The band gap in Na4MgGe2Se6 amounts to 2.53 eV. LuRuB2 is a metallic conductor, and has no band gap. LuIn3 is a metallic conductor, and has no band gap. The accepted value for the band gap of Lu2SO2 is 4.48 eV. LiLuF4 has a 11.0 eV band gap. For LuRh5, the band gap is zero.